Band gap
- In₂O₃(ZnO)₃: 2.6 eV
- Ga0.2In1.8Se3: 1.98 eV